Experimental results

## Ga1.995Hf0.005O3 (C2/m, UV-Vis absorption spectroscopy)
Experimental results
band gap: 4.75 eV

## Cu2ZnSnSe4 (I-4, film, optical absorption, 300 K)
Experimental results
band gap: 1.01 eV